composition, source, value [muB per V atom]
"LiNbO3 (R3c): Ferromagnetic moment per V atom at 2 at.% V, the maximum over 1-3 at.% V, in V-ion-implanted LiNbO3 (room-temperature ferromagnet; V mainly on the Nb site, magnetism attributed to oxygen vacancies near V)", measured, 3.82